Measurements on CeFeAsO (Cmme, orthorhombic Cmma, for Fe, 40 K) yield an ordered moment of 0.9 μB.
Measurements on Co2B (I4/mcm, for Co) yield an ordered moment of 0.81 μB.
Measurements on MnBi (P63/mmc, for Mn, 300 K) yield an ordered moment of 3.5 μB.
By experiment, one obtains for TbMnSi (Pnma, at 2 K, by neutron diffraction, on a powder, for Mn) an ordered moment of 3.3 μB.
By experiment, one obtains for Ni2InSbO6 (R3, powder, trigonal corundum-related Ni3TeO6 type, for Ni, 1.7 K) an ordered moment of 1.89 μB.
Measurements on Er3Cu4Sn4 (C2/m, on the site with the larger moment, at 1.4 K, by neutron diffraction, on a powder, for Er) yield an ordered moment of 8.91 μB.
By experiment, one obtains for Na2IrO3 (C2/m, at a low temperature, by neutron diffraction, on a single crystal, for Ir) an ordered moment of 0.22 μB.
By experiment, one obtains for Fe2B (I4/mcm, tetragonal CuAl2-type, for Fe) an ordered moment of 1.9 μB.
Measurements on DyCoO3 (Pnma, powder, orthorhombic perovskite Pbnm, for Dy, 0.25 K) yield an ordered moment of 9.1 μB.
By experiment, one obtains for Mn (I-43m, for Mn) an ordered moment of 1.7 μB.
Measurements on YCo3 (R-3m, for Co) yield an ordered moment of 0.4 μB.
Measurements on SrFe2S2O (Pmmn, powder, for Fe, 10 K) yield an ordered moment of 3.3 μB.
By experiment, one obtains for Mn3CoSi0.5Ge0.5 (P213, for Mn, 10 K) an ordered moment of 2.12 μB.
Measurements on Mn2VGa (Fm-3m, with roughly 8% anti-site disorder, at 6 K, by neutron diffraction, for Mn) yield an ordered moment of 1.28 μB.
Measurements on CeTe (Fm-3m, for Ce) yield an ordered moment of 0.3 μB.
By experiment, one obtains for SrLaMnO4 (I4/mmm, for Mn) an ordered moment of 3.3 μB.
By experiment, one obtains for CeAuBi2 (P4/nmm, tetragonal P4/nmm, for Ce, 2.8 K) an ordered moment of 2.3 μB.
Measurements on EuMnAsF (P4/nmm, powder, ZrCuSiAs-type (1111) tetragonal, for Mn, 1.5 K) yield an ordered moment of 3.56 μB.
Measurements on LaCrO3 (Pnma, powder, for Cr) yield an ordered moment of 2.49 μB.
By experiment, one obtains for Ba2FeMoO6 (Fm-3m, give or take 0.1, at 10 K, by neutron diffraction, on a powder, for Fe) an ordered moment of 4.1 μB.
By experiment, one obtains for ErFe2Si2 (I4/mmm, powder, for Er, 1.8 K) an ordered moment of 7.4 μB.
By experiment, one obtains for PrSc0.95Sb (I4/mmm, for Pr, 2 K) an ordered moment of 2.54 μB.
Measurements on Mn2P (P-62m, the largest, on two thirds of the pyramidal Mn, by neutron diffraction, on a polycrystal, for Mn) yield an ordered moment of 0.84 μB.
Measurements on MgMnGe (P4/nmm, powder, for Mn, 2 K) yield an ordered moment of 3.3 μB.